- Mo (Im-3m): Temperature at which a bcc Mo-Cr alloy with 60% Cr was shown to unmix into Mo-rich and Cr-rich solid solutions after annealing for over a year (a point inside the miscibility gap, so a lower bound on its critical temperature; the heat of mixing is positive): value (experimental) 800 degrees C